Measured properties

Experiment gives Zn3In2S6 (P3m1) a unit cell of a = 3.87 Å, c = 18.9 Å, 22.3 Å³ per atom.
Experiments find that Tm2MoO6 (C2/c) has a unit cell of 12.4 Å³ per atom.
Experiments find that H4C3N (P21/c, 5 K) has a unit cell of 9.1 Å³ per atom.
Experiments find that SrGaSiH (P3m1) has a unit cell of a = 4.19 Å, c = 5 Å, 19.0 Å³ per atom.
Experiment gives Zr0.9264Y0.0573Sn0.0163O1.971 (P42/nmc) a unit cell of c = 5.16 Å.
Experiments find that LaH2 (Fm-3m) has a unit cell of a = 5.67 Å, 15.2 Å³ per atom.
Experiment gives H4C2NO2 (C2/m) a unit cell of 9.4 Å³ per atom.
Experiments find that BaGa2Si2O8 (C2/c) has a unit cell of 14.7 Å³ per atom.
Experiment gives Ba0.95Ca0.05Ti0.89Sn0.11O3 (P4mm, ceramic, tetragonal perovskite, 300 K) a unit cell of a = 4.01 Å, c = 4.01 Å.
Experiments find that B3H12CN4O (P-1) has a unit cell of 8.6 Å³ per atom.
Experiment gives Nb (Im-3m) a unit cell of a = 3.31 Å, 18.1 Å³ per atom.
Experiments find that CuPt3Rh (Fm-3m) has a unit cell of a = 3.83 Å.
Experiment gives C30H23NO3 (P21, 100 K) a unit cell of 10.5 Å³ per atom.
Experiments find that CeSiRu (P4/nmm, polycrystal) has a unit cell of a = 4.21 Å, c = 6.93 Å.
Experiment gives UAsSe (P4/nmm) a unit cell of a = 3.98 Å, c = 8.37 Å, 22.1 Å³ per atom.
Experiment gives ThV2O7 (Pna21, 293 K) a unit cell of a = 7.2 Å, b = 6.95 Å, c = 22.77 Å, 14.2 Å³ per atom.